| formula | unit cell, measured |
|---|---|
| Fe1.75Mn0.25CrAl (Fm-3m) | a = 5.791 Å |
| La0.97Bi0.03Co1.91As2 (I4/mmm, doped, ThCr2Si2 type, 293 K) | a = 4.049 Å, c = 10.499 Å |
| ZnS (P63mc) | a = 3.82 Å, c = 50.08 Å, 19.78 Å³ per atom |
| SeO3 (P-421c) | a = 9.636 Å, c = 5.28 Å, 15.32 Å³ per atom |
| Y2SiO5 (C2/c) | 13.83 Å³ per atom |
| In5S5Br (Pmn21) | a = 3.92 Å, b = 9.056 Å, c = 14.812 Å, 23.90 Å³ per atom |
| C17H22O5S (P1, 100 K) | a = 7.61 Å, b = 8.278 Å, c = 8.347 Å |
| Ag2CdSiS4 (Pmn21, 294 K) | a = 7.957 Å |
| Fe3Ni2Se4 (C2/m) | 13.34 Å³ per atom |
| Ti0.83Hf0.17NiSn (F-43m) | a = 5.971 Å |
| Ba2NiReO6 (Fm-3m) | a = 8.053 Å |
| GdFe4P12 (Im-3) | a = 7.795 Å, 13.93 Å³ per atom |
| Zn0.98Mg0.02O (P63mc) | a = 3.25 Å, c = 5.208 Å |
| Na3FeO3 (P21/c) | a = 5.799 Å, b = 12.659 Å |
| Hf2Ti3N5 (Fm-3m) | a = 4.37 Å |
| LiH4SNO4 (Pca21, 120 K) | a = 10.179 Å, b = 4.946 Å, c = 17.042 Å, 9.75 Å³ per atom |
| H2CClF (P21, 30 K) | 13.39 Å³ per atom |
| BaH8O5 (Pnma) | a = 7.64 Å, b = 11.403 Å, c = 5.965 Å, 9.28 Å³ per atom |
| H7AuC6NCl3O (P21/c, 298 K) | 13.19 Å³ per atom |
| Al2Cu0.05Zn0.95O4 (Fd-3m, nanostructure) | a = 8.055 Å |
| BaMn3P4O14 (P21/c, 293 K) | 12.66 Å³ per atom |
| In1.92W0.08O3 (Ia-3, film) | a = 10.15 Å |
| DyFe4P12 (Im-3, powder) | a = 7.789 Å |
| DyNiSi (Pnma, powder) | a = 6.862 Å, b = 4.157 Å, c = 7.169 Å |